BaSn(PO4)2
Bandgap: 3.65 eV

Cd2BiVO6
Bandgap: 2.78 eV

BiCuOS0.5Se0.5
Bandgap: 0.89 eV

K2HC3N3O3
Bandgap: 4.94 eV